The gap of Al₂NpPd₅ is 0 eV, as it is metallic.

Si₂Al₄O₄N₄'s gap is 5.0 eV.

The gap in CaMg₂AlN₃ amounts to 3.54 eV.

Ta₂Al is a metallic conductor, and has no gap.

Al₂Pt has a gap of 0 eV. It is a metal.

Another example is AgAlTe₂, with a gap of 2.27 eV.

Zr₃Al₂ is metallic, so its gap is 0 eV.

LaAl₃Pd₂ is a metal, with no gap.

Cu₉Al₄ is a metallic conductor, and has no gap.

For NdAl₄Ge₂Au, the gap is zero.